Some typical values of the band-gap energy are 5.06 eV for Na₂HC₃N₃O₃ and 3.5 eV for Mn₄Ta₂O₉.